Values from experiment

Ni (Fm-3m): Change in the mean ferromagnetic moment per atom of Ni for each at.% of Cr added, linear below 11 at.% Cr from 0.616 muB in pure Ni (negative means the moment falls) | measured | value -0.051 muB per atom per at.% Cr